| Crystal | Eg (eV) |
|---|---|
| Ni(CN)₂ | 2.0 |
| LaC₂ | 0 |